ScCuS2 is characterized by a band gap of about 2.05 eV. ScMo6S8 is a metallic conductor, and has no band gap. Take the band gap of ScV0.6P0.4O4 to be 3.2 eV. Gd3Sc2Ga3O12 has a 6.4 eV band gap. Ba3Sc2Ag2Se2O5 is a semiconductor whose band gap is 2.58 eV. What is the band gap of ScCuCa0.03O2? It is 3.9 eV. It takes 3.0 eV to lift an electron across the band gap of Mg(ScS2)2. For ScC, the band gap is zero. What is the band gap of Sc2O3? It is 6.0 eV. ScCu is a metal, with no band gap.